P (Cmce, few layer, black phosphorus (orthorhombic, puckered layers)): uniaxial strain coefficient (not pressure), Ag1, armchair tensile, magnitude of red-shift | lab-measured | value 1.37 cm-1/%
P (Cmce, few layer, orthorhombic black phosphorus): strain coefficient (not pressure) of Ag2 Raman mode, uniaxial tensile strain along zigzag | lab-measured | value -1.93 cm-1/%
P (Cmce, few layer, orthorhombic black phosphorus): strain coefficient (not pressure) of Ag2 Raman mode, uniaxial tensile strain along zigzag | lab-measured | value -1.21 cm-1/%